Reported measurements

composition	value (measured) [site occupancy fraction]
Ge2Sb2Te5 (P-3m1, 744 K): Measured degree of Ge/Sb order in trigonal Ge2Sb2Te5 held at 471 C: Sb occupancy of the outer cation site, beside the van der Waals gap (1 would be full order with Sb outside and Ge in the block centre, 0.5 random mixing); uncertainty 0.011; the partial order did not change significantly on heating, cooling or annealing	0.647